| Material | Gap (eV) |
|---|---|
| YTaN2O | 2.1 |
| AgY | 0 |
| YRh4B4 | 0 |
| Mg2YVO6 | 2.9 |
| Bi1.5Sb0.5YO4Cl | 2.1 |
| YMoB4 | 0.28 |